| Material | Band-gap energy (eV) |
|---|---|
| Cs2TiI2Br4 | 1.38 |
| Bi4ClI3O4 | 1.81 |
| Cs2Sn2Br3I3 | 1.56 |
| cesium molybdenyl iodate | 3.1 |
| bismuth(I) iodide | 0.14 |
| Sn2SbS1.8Se0.2I3 | 1.6 |
| NaAu(IO3)4 | 2.6 |
| lead(II) iodide (PbI2) | 2.32 |
| AgBr0.75I0.25 | 2.45 |
| Bi4Br3IO4 | 2.02 |